Bandgap
- plumbic oxide (PbO2): 1.7 eV
- yttrium indate (YInO3): 3.8 eV